Laboratory data

| compound | highest zone-centre phonon [cm⁻¹], experimental |
|---|---|
| C2HgN2 (I-42d) | 2194 |
| MnCO3 (R-3c) | 1414 |
| PbTe (Fm-3m, rocksalt, 296 K) | 31.46 |
| ZnS (F-43m) | 276.9 |